KCu₃S₂ is a semiconductor. Its bandgap is 1.46 eV. Another example is Na₂CuSbS₃, with a bandgap of 1.8 eV. CuTh₂ has a bandgap of 0 eV. It is a metal. The bandgap of K₂Cu₂Sn₂Se₆ is about 1.04 eV.